CePd₂Al₃ is metallic, so its band gap is 0 eV. PdSi is metallic, so its band gap is 0 eV. K₂PdCl₄ is characterized by a band gap of 1.83 eV. The band gap of LaPd₂Ge₂ is 0 eV, as it is metallic.